Bandgap
- lanthanum fluoride sulfide: 2.8 eV
- YTOS (Y2Ti2O5S2): 1.9 eV
- Rb2Au2Cd2S4: 2.81 eV
- tin disulfide: 2.2 eV
- cadmium gallium sulfide (CdGa2S4): 3.44 eV
- arsenious sulfide (As2S3): 2.5 eV